Table 6. Energy gap of some solids
Material	$E_g$ (eV)
AuPb3	0
purple plague	0
UAuCu4	0
AuTl	0
AuAl	0
K2Au2SnS4	2.78
CaLiAu	0
AuTh2	0
Au2Pb	0
CsCdAuS2	3.06